Energy gap
- Ba8Al2IrO14: 0.7 eV
- BaFe2S3: 0.16 eV
- Ba3Ta2Se9: 1.6 eV
- BaHf0.176Zr0.824S3: 1.88 eV
- BaHf0.64Zr0.36S3: 1.96 eV
- Ba5In4Bi5: 0 eV